InTl has a band gap of 0 eV. It is a metal.

In0.93Ga0.07As's band gap is approximately 0.48 eV.

The band gap of Ba5In4Bi5 is 0 eV, as it is metallic.

InSe is a semiconductor whose band gap is 1.25 eV.

The accepted value for the band gap of InBr is 2.13 eV.

It takes about 1.36 eV to lift an electron across the band gap of Ba2YInTe5.

The valence and conduction bands of Cu0.8Ag0.2In5S8 are separated by about 1.34 eV.

InSb is known to have a band gap of 0.17 eV.

In(PO3)3 is an insulator. Its band gap is about 5.6 eV.

InSbMoO6 is characterized by a band gap of about 2.9 eV.